Eg(calcium gadolinium aluminate (CaGdAlO4)) = 4.5 eV. The bandgap in zinc aluminum sulfide (ZnAl2S4) amounts to 3.42 eV. What is the bandgap of PrTi2Al20? It has none, as it is a metal. Take the bandgap of Al4SiO8 to be 7.7 eV. Consider CaMg2AlN3, which has a bandgap of 3.54 eV. PuAl2 has no bandgap: it is a metal. The valence and conduction bands of aluminium arsenide (AlAs) are separated by approximately 2.16 eV. CuAlBr2Cl2 (Eg = 4.39 eV) is a wide-gap material. How wide is the bandgap in copper aluminum selenide? It's 2.67 eV. Consider aluminium antimonide (AlSb), which has a bandgap of 1.6 eV.